Some typical values of the forbidden gap are 3.8 eV for Gd2TiZnO6, 3.94 eV for Ca3Ti2O7, 3.25 eV for Bi12GeO20, 3.21 eV for silver tungsten oxide, 1.9 eV for ZFO (ZnFe2O4) and 3.6 eV for strontium magnesium tungstate.